For Al₂Cu, the bandgap is zero.

Ba₂AlSbS₅ ($E_g$ = 2.57 eV) is a semiconductor.